Reported measurements

Experiment gives CuCrSe2 (R3m, polycrystal, elastic) a Debye temperature of 198 K.
Experiment gives Bi2Se3 (R-3m, calorimetric) a Debye temperature of 182 K.
Experiment gives V3Ir (Pm-3n, calorimetric) a Debye temperature of 445 K.
Experiment gives Mn2.66Rh5B2 (P4/mbm, calorimetric) a Debye temperature of 353 K.
Experiment gives LaTe (Fm-3m, calorimetric) a Debye temperature of 175 K.
Experiment gives Ru7B3 (P63mc, polycrystal, calorimetric) a Debye temperature of 470.2 K.
Experiment gives Ba3ZnRu2O9 (P63/mmc, polycrystal, calorimetric) a Debye temperature of 390 K.
Experiments find that CaCu3Ru4O12 (Im-3, polycrystal, calorimetric) has a Debye temperature of 519 K.
Experiments find that Cu2ZnSnS4 (I-4, calorimetric) has a Debye temperature of 302 K.
Experiments find that NbCr2 (Fd-3m, elastic) has a Debye temperature of 453.9 K.
Experiments find that Nb1.02Mn1.98 (P63/mmc, calorimetric) has a Debye temperature of 430 K.
Experiments find that WO2.56F0.44 (Pm-3m, cubic ReO3-type perovskite, calorimetric) has a Debye temperature of 340 K.
Experiment gives CuIr2Te3.85S0.15 (P-3m1, trigonal defected NiAs type, calorimetric) a Debye temperature of 160 K.
Experiments find that La3ZrSb5 (P63/mcm, calorimetric) has a Debye temperature of 233 K.
Experiment gives BaCo2As2 (I4/mmm, tetragonal ThCr2Si2-type, calorimetric) a Debye temperature of 312 K.
Experiment gives P (Cmce, calorimetric) a Debye temperature of 306 K.